The forbidden gap is 1.47 eV for Cu2ZnSiTe4, 2.3 eV for Os2Si3, 3.8 eV for Cu6Si6O24H12, 0.34 eV for OsSi, 2.45 eV for Cu2CdSiS4, 0 eV for CeCoSi, 2.5 eV for Y4Si3S12, 5.95 eV for Gd2SiO5, 0 eV for TaSi2 and 0.85 eV for FeSi2.